lithium metagermanate
Energy gap: 6.0 eV

Li0.1Zn0.9Ge1.1Ga0.9N3
Energy gap: 3.1 eV